Na0.75Cu0.25In5S8 (E_g = 1.85 eV) is a semiconductor. The band gap of barium zirconium trisulfide is 1.81 eV. RuS1.92 is a semiconductor whose band gap is 1.29 eV. BaHf0.057Zr0.943S3 is a semiconductor with a band gap of about 1.87 eV. KThCuS3 possesses a band gap of about 2.95 eV. Consider In4S5, which has a band gap of 0.9 eV. Going from La0.92Bi1.08S3 to BaHf0.365Zr0.635S3, the band gap rises from 0.98 eV to 1.89 eV. The band gap in C22H22N2O2S2 amounts to 2.73 eV. Consider Pb5S2I6, which has a band gap of approximately 1.8 eV.